Take the band gap of Zn0.83Cd0.17Se to be 2.49 eV. It takes approximately 0.11 eV to lift an electron across the band gap of Pb0.83Sn0.17Se. Take the band gap of CsZnYSe3 to be 2.41 eV. Take the band gap of Ga0.8In1.2Se3 to be approximately 2.19 eV.